composition & method & value [at% W] \\
\hline
Co (Fm-3m): Approximate W content at which the saturation magnetisation and ferromagnetic Curie temperature of fcc (alpha) Co, both falling as W is added, reach zero (the abstract does not say whether this is reached or extrapolated) & experiment & 25 \\